Values from experiment

Q: What ordered moment has been measured for Co2FeSi (Fm-3m, L2_1 full Heusler, for Co, 300 K)?
A: 1.2 μB.

Q: What ordered moment has been measured for V2PO5 (C2/c, for V, 4 K)?
A: 1.2 μB.

Task: give the experimental result for TbPdSb2 (P4/nmm, powder, for Tb, 1.4 K).
Answer: ordered moment 8.61 μB

Q: What ordered moment has been measured for V2PO5 (C2/c, for V, 4 K)?
A: 1.4 μB.

Task: give the experimental result for NpGa3 (Pm-3m, polycrystal, for Np).
Answer: ordered moment 1.56 μB

Q: What ordered moment has been measured for Ba3LaRu2O9 (P63/mmc, 6-layer polytype, powder, for Ru, 1.5 K)?
A: 1.3 μB.

Task: give the experimental result for Cr2Si2Te6 (R-3, rhombohedral van der Waals layered, for Cr, 2 K).
Answer: ordered moment 2.8 μB

Q: What ordered moment has been measured for Sm2Sn2O7 (Fd-3m, powder, cubic pyrochlore, for Sm, 0.075 K)?
A: 0.25 μB.

Q: What ordered moment has been measured for Fe3Pt (Pm-3m, for Fe)?
A: 2.7 μB.

Task: give the experimental result for ZrMn6Sn6 (P6/mmm, at 2 K, by neutron diffraction, for Mn).
Answer: ordered moment 2.11 μB

Q: What ordered moment has been measured for Cr2TeO6 (P42/mnm, powder, for Cr, 4.2 K)?
A: 2.45 μB.

Task: give the experimental result for Nd2MnGaO6 (Pnma, for Nd, 5 K).
Answer: ordered moment 1.06 μB

Task: give the experimental result for Lu(FeGe)6 (P6/mmm, powder, for Fe, 295 K).
Answer: ordered moment 1.45 μB

Task: give the experimental result for Er2CoGa8 (P4/mmm, powder, tetragonal Ho2CoGa8-type, for Er, 0.3 K).
Answer: ordered moment 4.71 μB

Task: give the experimental result for UGe2 (Cmmm, orthorhombic, for U).
Answer: ordered moment 1.48 μB

Q: What ordered moment has been measured for CrBr3 (R-3, extrapolated to 0 K, by neutron diffraction, on a powder, for Cr)?
A: 2.74 μB.

Q: What ordered moment has been measured for Nd3CoGe2 (Pnma, powder, for Nd, 2 K)?
A: 3.1 μB.

Q: What ordered moment has been measured for Fe0.85Co0.15Pt (P4/mmm, 22 nm, L1_0 ordered, for Fe, 300 K)?
A: 2.36 μB.

Q: What ordered moment has been measured for Co(MoS2)2 (Cc, at a low temperature, by neutron diffraction, on a powder, for Co)?
A: 2.14 μB.

Task: give the experimental result for Sr3CoIrO6 (R-3c, powder, for Co, 4 K).
Answer: ordered moment 3.6 μB

Q: What ordered moment has been measured for NdTiGe (P4/nmm, at 2 K, by neutron diffraction, on a powder, for Nd)?
A: 2.48 μB.

Q: What ordered moment has been measured for DyRhIn5 (P4/mmm, for Dy)?
A: 8.1 μB.

Q: What ordered moment has been measured for CuF2 (P21/c, powder, monoclinic distorted rutile, for Cu)?
A: 0.75 μB.

Task: give the experimental result for LiFe(MoO4)2 (P-1, powder, for Fe, 1.5 K).
Answer: ordered moment 4.23 μB